The band gap of Mg3P2 (1.6 eV) is narrower than that of Li2Mg2Ge2S6 (3.18 eV). The accepted value for the band gap of MgO is 7.8 eV. MgTa2O6 exhibits a band gap of 4.28 eV. With a band gap of 0.24 eV, Mg3Sb1.1Bi0.9 is a narrow-gap material. How wide is the band gap in MgYb2S4? It's about 2.5 eV.